Experimental results

## CsGaSe3 (P21/c, powder, monoclinic, one-dimensional chains with diselenide units, UV/vis diffuse reflectance)
Measured results
band gap: 2.2 eV

## Zn0.97Y0.03O (P63mc, film, optical absorption edge)
Measured results
band gap: 3.2 eV

## Cu2CdGeS2.4Se1.6 (Pmn21, quantum-efficiency edge, 295 K)
Measured results
band gap: 1.8 eV

## Zn3N2 (Ia-3, film, cubic anti-bixbyite, optical transmittance and reflectance)
Measured results
band gap: 1.1 eV

## ZrTe5 (Cmcm, orthorhombic Cmcm, magneto-optical transmission, 2 K)
Measured results
band gap: 0.006 eV

## Pb0.94Cd0.06Te (Fm-3m, film, spectroscopic ellipsometry)
Measured results
band gap: 0.5 eV

## Sr2CoGe2S6O (P-421m)
Measured results
band gap: 2.8 eV

## BaTiO3 (P4mm)
Measured results
band gap: 3.2 eV